What is the energy gap of Tc3Mo? It has none, as it is a metal. Be22Tc is a metallic conductor, and has no energy gap. Tc3W2 is a metal, with no energy gap. ScTc2 has no energy gap: it is a metal. Technetium (Tc) is a metal ($E_g$ = 0 eV). PbTb2Te4 exhibits an energy gap of approximately 0.49 eV.